For Ba2As2S4.8Se0.2, E_g = 1.92 eV. BaFe1.79Se3 is a narrow-gap material whose band gap is around 0.3 eV. Ba3Sn0.87Bi2.13Se8 is characterized by a band gap of about 0.79 eV. BaAl2B2O7 (E_g = 6.19 eV) is an insulator. For barium difluoride, E_g = 10.59 eV. Ba3(VO4)2's band gap is 3.8 eV.